Na0.75Cu0.25In5S8
Gap: 1.85 eV

MnCuSb
Gap: 0 eV

CuSm3GeS7
Gap: 2.29 eV

Cu3TaS4
Gap: 2.75 eV